| Material | Band-gap energy (eV) |
|---|---|
| AuSe | 0.6 |
| UB4 | 0 |
| BN (hexagonal) | 5.96 |
| TiB | 0 |
| KSr4B3O9 | 3.91 |
| Bi4B2O9 | 3.02 |
| ThB | 0 |
| KZn2BO3Cl2 | 6.39 |
| KZn2BO3Br2 | 5.93 |
| BAs | 1.82 |